Y2NiMnO6 exhibits a band gap of around 1.68 eV.

The band gap of NbNi2Ga is 0 eV, as it is metallic.

For NiTi, the band gap is zero.

The band gap of UGa5Ni is 0 eV, as it is metallic.